Experimental results

| compound | value [kOe], lab-measured |
|---|---|
| LaNiO3 (R-3c): Approximate magnitude of the 57Fe magnetic hyperfine field, extrapolated to 0 K, from the frozen moments of Fe replacing 5 to 20% of the Ni in LaNiO3 (smaller than expected for high-spin Fe3+) | 400 |